Band gap
- metallic silver (Ag): 0 eV
- silver(I) arsenate: 1.55 eV
- K3AgSn3Se8: 1.8 eV
- argentous fluoride (AgF): 2.8 eV
- KAg2PS4: 2.92 eV
- AgFeSe2: 0.23 eV
- Ag6PS5Cl: 2.01 eV
- AgGa0.5In0.5Se2: 1.4 eV
- AgScO2: 3.8 eV
- Ag8SiSe6: 0.97 eV